Reported measurements

As measured, GeSe (Pnma, orthorhombic layered) is found to have an ionisation energy of 5.5 eV.
CeO2 (Fm-3m, film, (100) face) was studied experimentally, and its ionisation energy equals 8.1 eV.
CH(NH2)2SnI3 (Pm-3m, film) was studied experimentally, and its ionisation energy equals 5.3 eV.